Values from experiment

As measured, GdPdBi (F-43m, at high temperatures, from a Curie–Weiss fit, on a single crystal) is found to have an effective paramagnetic moment of 7.66 μB.

Ce5NiPb3 (P63/mcm, from a high-temperature Curie–Weiss fit) was studied experimentally, and its effective paramagnetic moment equals 2.43 μB.

TbNi2B2C (I4/mmm) was studied experimentally, and its effective paramagnetic moment equals 9.8 μB.

As measured, SmAlGe (I41md, in the basal plane, with the field in-plane and a constant term fitted, from a Curie–Weiss fit, on a single crystal) is found to have an effective paramagnetic moment of 0.68 μB.

As measured, TbRhIn5 (P4/mmm, a mean over directions, fitted above 140 K, from the magnetic susceptibility, on a single crystal) is found to have an effective paramagnetic moment of 9.4 μB.

Au3Bi4Ce3 (I-43d, fitted from 100 to 350 K, by a Curie–Weiss fit, on a single crystal) was studied experimentally, and its effective paramagnetic moment equals 2.51 μB.

B2CCo2Tm (I4/mmm, fitted above 7 K, from a modified Curie–Weiss fit, on a polycrystal) was studied experimentally, and its effective paramagnetic moment equals 7.6 μB.

As measured, EuNi2Ge2 (I4/mmm, from the magnetic susceptibility, on a single crystal) is found to have an effective paramagnetic moment of 7.69 μB.

As measured, CePd2As2 (I4/mmm, along c, fitted from 300 to 400 K, from a Curie–Weiss fit, on a single crystal) is found to have an effective paramagnetic moment of 2.56 μB.

As measured, Gd(SiNi)2 (I4/mmm, fitted above 60 K, from a Curie–Weiss fit, on a polycrystal) is found to have an effective paramagnetic moment of 8.05 μB.

As measured, CePd2As2 (I4/mmm, in the basal plane, fitted from 350 to 400 K, from a Curie–Weiss fit, on a single crystal) is found to have an effective paramagnetic moment of 2.65 μB.

GdRh2Si2 (I4/mmm, fitted from 200 to 400 K, by a Curie–Weiss fit, on a single crystal) was studied experimentally, and its effective paramagnetic moment equals 8.28 μB.

PrSi (Pnma, along b, fitted from 100 to 300 K, from the magnetic susceptibility, on a single crystal) was studied experimentally, and its effective paramagnetic moment equals 3.58 μB.

TbVO4 (I41/amd, roughly, fitted above 50 K, by a Curie–Weiss fit to susceptibility, on a polycrystal) was studied experimentally, and its effective paramagnetic moment equals 9.71 μB.

Dy2CoGa8 (P4/mmm, along c, from the magnetic susceptibility, on a single crystal) was studied experimentally, and its effective paramagnetic moment equals 10.47 μB.

ErTaO4 (C2/c) was studied experimentally, and its effective paramagnetic moment equals 9.44 μB.